Table 2. Band gap of some solids
Material	Eg (eV)
TlErP₂Se₆	2.13
TmSbPd	0.09
TmMo₆Se₈	0
Tm₂O₃	5.4
Lu0.5Tm0.5VO4	3.66
TmNiSb	0.26